What is the band gap of V3Ge2? It has none, as it is a metal. What is the band gap of V2O3? It is approximately 0.6 eV. Lu0.5Yb0.5VO4 has a 3.66 eV band gap. E_g(V5O9) = 0.2 eV.